Tl2GeSe3 is a semiconductor with a band gap of 1.7 eV.

Thallium monoselenide is a semiconductor. Its band gap is 0.74 eV.

Tl2Sn(AsSe3)2 is known to have a band gap of 1.08 eV.

Dithallium tritelluride (Tl2Te3) has a band gap of around 0.7 eV.

Tl4Sn5S12 possesses a band gap of around 1.51 eV.

PtTl2 is a metal, with no band gap.

ScTlS2 exhibits a band gap of about 1.51 eV.

Thallium monobromide is known to have a band gap of 2.68 eV.

What is the band gap of thallium antimony sulfide (TlSbS2)? It is 1.56 eV.

Tl2Hg3Te4 exhibits a band gap of 0.9 eV.